Table 4. Energy gap of some solids
Material	E_g (eV)
Pd₁₆S₇	0
Pd1.5Te2	0
Pb₂Pd(SeO₃)₂Cl₂	1.96
Pd₂Si	0
YbPd₂Sn	0
Pd₅Te	0
AsPd₂	0
Pd₅P₂	0
K₂PdCl₄	1.83
Pd	0